Table 5. Bandgap of some solids
Material	$E_g$ (eV)
bismuth(III) oxychloride (BiOCl)	3.22
calcium tin oxide	4.4
YTOS (Y2Ti2O5S2)	1.9
BaZr0.84Fe0.16O3	3.0
cesium iodate (CsIO3)	4.2
lanthanum copper oxytelluride (LaCuOTe)	2.31